K2Ce(PO4)2
Band gap: 2.46 eV

CeIrIn5
Band gap: 0 eV